{"formula": "GdAgGe (P-62m, hexagonal ZrNiAl-type)", "source": "experimental", "magnetic order": "antiferromagnetic"}
{"formula": "BaYFe2O5 (Pmma)", "source": "experimental", "magnetic order": "antiferromagnetic"}
{"formula": "Mn2P (P-62m, down to 2 K, by magnetic susceptibility, on a single crystal)", "source": "experimental", "magnetic order": "antiferromagnetic"}
{"formula": "RbCuCl3 (C2, in an incommensurate helical pattern close to the 120° structure, by neutron diffraction, on a powder, at low temperature)", "source": "experimental", "magnetic order": "antiferromagnetic"}
{"formula": "NdMnSi (P4/nmm, of the Mn moments, with both the Mn and the Nd moments ordered, by neutron scattering, for Mn)", "source": "experimental", "magnetic order": "antiferromagnetic"}
{"formula": "CuCo2S4 (Fd-3m, a Pauli paramagnet above its superconducting transition, by magnetic susceptibility, on a polycrystal)", "source": "experimental", "magnetic order": "none"}
{"formula": "Ba2IrO4 (I4/mmm, K2NiF4-type tetragonal, 50 K)", "source": "experimental", "magnetic order": "antiferromagnetic"}
{"formula": "CeAuSb2 (P4/nmm, a spin-density wave with k = (0.137, 0.137, 1/2), at 1.7 K, by neutron diffraction, on a single crystal)", "source": "experimental", "magnetic order": "antiferromagnetic"}
{"formula": "CaMn2P2 (P-3m1, in a cycloid with k = (1/6, 1/6, 0), at 6 K, by neutron diffraction, on a single crystal)", "source": "experimental", "magnetic order": "antiferromagnetic"}
{"formula": "GeNiU (Pnma, of the U moments, in a commensurate pattern, by neutron diffraction, on a single crystal, at low temperature, for U)", "source": "experimental", "magnetic order": "antiferromagnetic"}
{"formula": "UNi2 (P63/mmc, of the U moments, by neutron diffraction, at low temperature, for U)", "source": "experimental", "magnetic order": "ferromagnetic"}
{"formula": "LaFe4Sb12 (Im-3)", "source": "experimental", "magnetic order": "none"}
{"formula": "GdSi2Au2 (I4/mmm, at low temperature)", "source": "experimental", "magnetic order": "antiferromagnetic"}
{"formula": "HoCdCu4 (F-43m, powder, cubic C15b, 4 K)", "source": "experimental", "magnetic order": "antiferromagnetic"}
{"formula": "ErNi2B2C (I4/mmm, of the Er moments, k = (11/20, 0, 0), with weak ferromagnetism, down to about 1.7 K, by resonant magnetic x-ray scattering, on a single crystal, for Er)", "source": "experimental", "magnetic order": "antiferromagnetic"}
{"formula": "Cr2CoAl (I-4m2, inverse tetragonal Heusler (XA-derived))", "source": "experimental", "magnetic order": "ferrimagnetic"}
{"formula": "SmFeO3 (Pnma, orthorhombic perovskite (Pbnm))", "source": "experimental", "magnetic order": "antiferromagnetic"}
{"formula": "HoS (Fm-3m)", "source": "experimental", "magnetic order": "antiferromagnetic"}
{"formula": "Sr(Co0.9Ni0.1)2As2 (I4/mmm, ThCr2Si2-type body-centred tetragonal, 4 K)", "source": "experimental", "magnetic order": "antiferromagnetic"}
{"formula": "Dy2Pd2Pb (P4/mbm)", "source": "experimental", "magnetic order": "antiferromagnetic"}
{"formula": "Mn2AlB2 (Cmmm, down to 5 K, by magnetisation and NMR, on single crystals)", "source": "experimental", "magnetic order": "antiferromagnetic"}
{"formula": "CeAl5Ni2 (Immm, of the Ce moments, in an incommensurate pattern, down to 0.4 K, by neutron diffraction, for Ce)", "source": "experimental", "magnetic order": "antiferromagnetic"}
{"formula": "Dy4FeGa12 (Im-3m, of the Dy moments, by magnetic susceptibility, on a flux-grown sample, at low temperature, for Dy)", "source": "experimental", "magnetic order": "antiferromagnetic"}
{"formula": "Er2Pt2O7 (Fd-3m, powder, cubic pyrochlore, 0.06 K)", "source": "experimental", "magnetic order": "antiferromagnetic"}
{"formula": "C2CoTb (Amm2, of the Tb moments, at low temperature, for Tb)", "source": "experimental", "magnetic order": "ferromagnetic"}
{"formula": "FeSiTb (P4/nmm, of the Tb moments, from magnetisation measurements, at low temperature, for Tb)", "source": "experimental", "magnetic order": "ferromagnetic"}
{"formula": "CsMnP (P4/nmm, in a pattern that doubles the cell along c, by neutron diffraction)", "source": "experimental", "magnetic order": "antiferromagnetic"}
{"formula": "AlVCo2 (Fm-3m, at 80 K, from magnetisation curves, on an annealed ingot)", "source": "experimental", "magnetic order": "ferromagnetic"}
{"formula": "Ba3NbFe3Si2O14 (P321, langasite, trigonal)", "source": "experimental", "magnetic order": "antiferromagnetic"}
{"formula": "CeRhSi3 (I4mm, tetragonal BaNiSn3-type)", "source": "experimental", "magnetic order": "antiferromagnetic"}
{"formula": "KMnF4 (P21/c, down to 1.5 K, by neutron diffraction, on a powder)", "source": "experimental", "magnetic order": "antiferromagnetic"}
{"formula": "Dy (P63/mmc, at low temperature)", "source": "experimental", "magnetic order": "ferromagnetic"}